| Compound | Band gap (eV) |
|---|---|
| Ge(BiTe2)2 | 0.2 |
| BiCuTeO | 0.4 |
| MgZn3Te4 | 2.4 |
| Zn2Te3O8 | 3.75 |
| Ba3GeTeS4 | 2.5 |
| Co2Ge3Te3 | 0.77 |